Ti0.995Cu0.005O2
Energy gap: 3.17 eV

iron orthotitanate
Energy gap: 2.12 eV

Ca₂NiOsO₆
Energy gap: 0.33 eV

NiMoO₄ (C2/m)
Energy gap: 2.2 eV

InOOH
Energy gap: 3.7 eV

chromic anhydride (CrO₃)
Energy gap: 2.0 eV

lithium ditungstate
Energy gap: 4.03 eV

samarium orthoniobate (SmNbO₄)
Energy gap: 4.95 eV

niobium(V) oxide (Nb₂O₅)
Energy gap: 3.4 eV

Pr₂TeO₂
Energy gap: 2.6 eV